Lithium metavanadate (LiVO₃)'s bandgap is around 3.1 eV. Li₂ZnSnSe₄ is a semiconductor with a bandgap of around 2.0 eV.